Table 5. Band-gap energy of some solids
Material	$E_g$ (eV)
B6Si	0.5
BaB2O4	6.2
BAs	1.82
Nb2B5	0
MnB	0
Zn4B6O12Se	4.42
NbRuB	0
B2OsY	0
B2LaRh3	0
UB2	0